Table 8. Band gap of some solids
Material	E_g (eV)
C24H56BiI9N4	1.58
holmium nickel borocarbide (HoNi2B2C)	0
Gd2CCl2	0.39
Ta4AlC3	0
lanthanum nickel carbide (LaNiC2)	0
boron carbide	2.09